MgF2 is an insulator. Its gap is 12.2 eV. For Cd2NF, E_g = 2.48 eV. For Sr3Ti2O5F4, E_g = 3.51 eV. The conduction band of NiF2 lies about 9.0 eV above its valence band. KCdCO3F is characterized by a gap of 5.11 eV. For Pb2Ti4O9F2, the gap is approximately 3.0 eV. KPb2C2O6F is a wide-gap material with a gap of 3.9 eV. Going from PbClF to LiLuF4, the gap rises from 5.2 eV to 11.0 eV. It takes 3.1 eV to lift an electron across the gap of SrCuSF.